For Cu2BaSiSe4, the band gap is 2.62 eV. For ditungsten boride, the band gap is zero.